It takes about 1.92 eV to lift an electron across the band gap of PbBi2O6. For CsPbBr0.6Cl2.4, the band gap is approximately 2.79 eV.